With a band gap of around 1.36 eV, GeS0.46Se0.54 is a semiconductor.

The band gap in Cd0.37Zn0.63Se amounts to approximately 2.23 eV.